It takes about 3.9 eV to lift an electron across the forbidden gap of La₄Ti₃O₁₂.

What is the forbidden gap of BaLa₄Ti₄O₁₅? It is about 3.85 eV.

Another example is MgTi₂(PO₅)₂, with a forbidden gap of about 3.37 eV.

FeTi is a metal ($E_g$ = 0 eV).

Bismuth tetratitanate (Bi₂Ti₄O₁₁) exhibits a forbidden gap of approximately 3.24 eV.

Cadmium titanium oxide has a forbidden gap of 2.8 eV.

For cobalt metatitanate (CoTiO₃), $E_g$ = 2.25 eV.

Consider Th₃As₄, which has a forbidden gap of approximately 0.43 eV.

Ni₃Th₇ has no forbidden gap: it is a metal.

For Ir₂Th, the forbidden gap is zero.